## CuFe2Ge2 (Pmma, powder, orthorhombic, 300 K)
Measured results
unit cell: a = 4.98 Å, b = 3.97 Å, c = 6.79 Å

## CeRuGe (P4/nmm, polycrystal)
Measured results
unit cell: a = 4.29 Å, c = 6.89 Å

## UZnNi4 (F-43m, powder)
Measured results
unit cell: a = 6.81 Å

## Re (P63/mmc)
Measured results
unit cell: a = 2.76 Å, c = 4.46 Å, 14.7 Å³ per atom

## Na2H16C12S4O7 (C2/c, 123 K)
Measured results
unit cell: 11.4 Å³ per atom

## BaNaFe2F9 (P21/c)
Measured results
unit cell: 13.4 Å³ per atom

## Ni2ScSbO6 (R3, powder, trigonal corundum-related Ni3TeO6 type, hexagonal setting, 295 K)
Measured results
unit cell: a = 5.17 Å, c = 14.01 Å

## La3LuSe6 (Pnnm, 193 K)
Measured results
unit cell: a = 14.62 Å, b = 17.57 Å, c = 4.15 Å

## Th2Au (I4/mcm)
Measured results
unit cell: a = 7.46 Å, c = 5.99 Å, 27.8 Å³ per atom

## Nb3Al (Pm-3n, powder)
Measured results
unit cell: a = 5.19 Å

## SrRh2As2 (I4/mmm)
Measured results
unit cell: a = 4.11 Å, c = 11.43 Å

## Fe2.43Ga0.57O4 (Fd-3m, nanostructure)
Measured results
unit cell: a = 8.37 Å

## Cu2CoSnS4 (I-42m, powder, stannite)
Measured results
unit cell: a = 5.4 Å, c = 10.8 Å

## Pb0.95Fe0.07Nb1.93Ti0.05Ta0.01O6 (R3)
Measured results
unit cell: a = 10.5 Å, c = 11.55 Å

## ZnSe2 (Pa-3)
Measured results
unit cell: a = 6.29 Å

## LaH3CSO7 (P41, 296 K)
Measured results
unit cell: a = 7.01 Å, c = 11.84 Å, 11.2 Å³ per atom

## Li2La2Ge3 (Cmcm, 200 K)
Measured results
unit cell: a = 4.53 Å, b = 19 Å, c = 7.01 Å, 21.5 Å³ per atom

## PrCd2Cu9 (P4/mbm)
Measured results
unit cell: a = 8.49 Å, c = 4.98 Å

## C2H10BGa (P212121, 220 K)
Measured results
unit cell: a = 6.41 Å, b = 7.42 Å, c = 11.84 Å

## LuTiSi (P4/nmm, powder)
Measured results
unit cell: c = 7.39 Å

## Mg0.995Ti0.995Cr0.01O3 (R-3)
Measured results
unit cell: a = 5.05 Å, c = 13.9 Å

## Hf2InC (P63/mmc, powder)
Measured results
unit cell: a = 3.31 Å

## PbBAsO5 (P3221)
Measured results
unit cell: a = 7.11 Å, c = 6.94 Å

## SrRuO3 (Pnma, orthorhombic GdFeO3-type perovskite, Pbnm setting, 300 K)
Measured results
unit cell: a = 5.53 Å, b = 5.57 Å, c = 7.85 Å

## Ba3BiIr2O9 (C2/c)
Measured results
unit cell: 15.2 Å³ per atom

## C10H14CdN4O4 (P-1, 293 K)
Measured results
unit cell: 10.1 Å³ per atom

## C5H4NO2 (C2/c, 120 K)
Measured results
unit cell: 9.5 Å³ per atom

## GdCu5 (P6/mmm)
Measured results
unit cell: a = 5.01 Å, c = 4.12 Å, 14.9 Å³ per atom

## C10H2F4O2S (P-1, 120 K)
Measured results
unit cell: b = 7.64 Å

## Li3InAs2 (I41/acd)
Measured results
unit cell: a = 12.39 Å, c = 24.66 Å

## TiMn0.92Ir2.08B2 (P-62m)
Measured results
unit cell: a = 8.61 Å, c = 3.19 Å

## CaZn2Si2 (I4/mmm)
Measured results
unit cell: a = 4.17 Å, c = 10.58 Å